Sc₃FeC₄ has no band gap: it is a metal.

It takes 1.9 eV to lift an electron across the band gap of monocalcium ferrite (CaFe₂O₄).

It takes 0.53 eV to lift an electron across the band gap of TaFeSb.

It takes about 2.06 eV to lift an electron across the band gap of neodymium ferrite (NdFeO₃).